Table 7. Bandgap of some solids
Material	$E_g$ (eV)
BiGaTeO₆	3.49
Sr₂GaO₃CuS	2.43
Al0.4Ga0.6Sb	1.16
AuGa	0
CuGa₃Se₅	1.82
BGGS (BaGa₂GeS₆)	3.26